Reported measurements

formula & method & value [Zn fraction x] \\
\hline
HgSe (F-43m): Zn fraction x in Hg1-xZnxSe at which the Gamma6-Gamma8 gap passes through zero, so that the inverted-band semimetal becomes a normal semiconductor as x rises; from low-temperature Shubnikov-de Haas oscillations in samples with x = 0.03 to 0.09 & experiment & 0.06 \\